The forbidden gap is 2.56 eV for Bi2Mo0.94W0.06O6, 4.0 eV for Zn3WN4, 0.98 eV for Mo0.91W0.09Te2, 0 eV for W5SiB2, 0 eV for W, 0 eV for W3Os, 4.3 eV for KY(WO4)2, 1.8 eV for CuBi(WO4)2, 4.06 eV for MgWO4 and 3.6 eV for Ca3WO6.